Measured properties

compound, source, value [eV/atom]
"Cu (Fm-3m, 1350 K): Mixing enthalpy of disordered fcc Cu-Pd with 80 at.% Pd at 1350 K, per atom of alloy, relative to pure solid Cu and Pd (negative is exothermic)", measured, -0.07216